Laboratory data

[measured] Al2O3 (R-3c): Zero-field splitting (-2D) of the S = 3/2 ground state of dilute Cr3+ in Al2O3; positive means the m = ±3/2 doublet (spin along c) lies below the m = ±1/2 doublet: value = 11.493 GHz